For Bi2O2(BO2(OH)), the energy gap is 2.85 eV.

The valence and conduction bands of C26H16 are separated by approximately 1.4 eV.